CuGa0.25In0.75Se2 has a 1.13 eV forbidden gap. For SrGeOSe₂, E_g = 3.16 eV. Ga₂Se₃ (sphalerite) has a 1.98 eV forbidden gap. Ga2Se1.2Te1.8 (E_g = 1.3 eV) is a semiconductor. Cd₄SiSe₆ is a semiconductor with a forbidden gap of 1.95 eV. Ga2.25As0.75Se2.25 is a semiconductor. Its forbidden gap is around 1.7 eV. What is the forbidden gap of BaV₂SeO₈? It is about 2.13 eV. The conduction band of ZnLa₂Se₄ lies approximately 1.86 eV above its valence band. What is the forbidden gap of indium(II) selenide? It is around 1.25 eV. Hg₃Se₂Cl₂ is a wide-gap material whose forbidden gap is about 3.2 eV.